Band gap
- RhAs2: 1.15 eV
- La5Rh4: 0 eV
- AgRhO2: 1.7 eV
- UAlRh: 0 eV